Measured properties

Q: What magnetic order has been measured for HoNi2B2C (I4/mmm, powder, body-centred tetragonal)?
A: antiferromagnetic.

Task: give the experimental result for UGa2 (P6/mmm, at 4.2 K, by magnetisation measurements, on a single crystal).
Answer: magnetic order ferromagnetic